CFe₂Si₂Y₂ is a metallic conductor, and has no forbidden gap. LaPdSi₃ has no forbidden gap: it is a metal. Ag₆HgSiSe₆ has a forbidden gap of 1.0 eV. NiSi is a metal (E_g = 0 eV). TaGeSi has a forbidden gap of 0 eV. It is a metal. Co₃Si has a forbidden gap of 0 eV. It is a metal. LuCu₂Si₂ is a metal, with no forbidden gap. The forbidden gap of CeNiSi₂ is 0 eV, as it is metallic. Gd₂SiO₅ is an insulator with a forbidden gap of 5.95 eV. Take the forbidden gap of FeSi to be around 0.06 eV.